NaYbS₂ has a bandgap of 2.7 eV.

For NaVO₃, the bandgap is approximately 3.1 eV.

Na₂KSb is a semiconductor whose bandgap is about 1.0 eV.

The accepted value for the bandgap of NaTePO₅ is around 3.83 eV.